Measured properties

Measurements on Zn (P63/mmc, along c, 253 to 293 K) yield a linear thermal expansion coefficient of 64 10⁻⁶/K.
By experiment, one obtains for Mg2.99Y0.01Sb1.5Bi0.5 (P-3m1, 96% dense, 303 to 724 K) a linear thermal expansion coefficient of 21 10⁻⁶/K.
By experiment, one obtains for Fe2N0.658C0.262 (P-31m, in the basal plane, 295 to 573 K) a linear thermal expansion coefficient of 19 10⁻⁶/K.
Measurements on LiH (Fm-3m, 298 K) yield a linear thermal expansion coefficient of 42 10⁻⁶/K.
Measurements on LiV2O4 (Fd-3m, ceramic, normal spinel, 297 K) yield a linear thermal expansion coefficient of 12 10⁻⁶/K.
By experiment, one obtains for SnO2 (P42/mnm, along c, 295 K) a linear thermal expansion coefficient of 3.7 10⁻⁶/K.
By experiment, one obtains for BPO4 (I-4, powder, in the basal plane, 298 to 1173 K) a linear thermal expansion coefficient of 13 10⁻⁶/K.
Measurements on CaCrO4 (I41/amd, powder, along c, 298 to 848 K) yield a linear thermal expansion coefficient of 21 10⁻⁶/K.